EuNi₂P₄ is a metallic conductor, and has no band gap.

Nickel has a band gap of 0 eV. It is a metal.